The valence and conduction bands of magnesium germanium diphosphide (MgGeP₂) are separated by approximately 2.0 eV. Consider CoGeTe, which has a band gap of 0.6 eV. For LaNi₂Ge₂, the band gap is zero. GeBi₄Te₇ ($E_g$ = 0.21 eV) is a narrow-gap material.